Experimental results

| composition | in-plane stiffness [N/m], measured |
|---|---|
| C (P63/mmc, monolayer, monolayer graphene) | 350 |
| WTe2 (Pmn21, nanostructure, 3 layers) | 272 |
| C (P63/mmc, monolayer, monolayer graphene) | 334 |